Trivanadium pentoxide exhibits a band gap of 0.62 eV. Take the band gap of BaSrZnWO₆ to be about 3.5 eV. The band gap in thulium orthochromite amounts to 3.29 eV. The band gap of Y₃GaO₆ is 5.49 eV.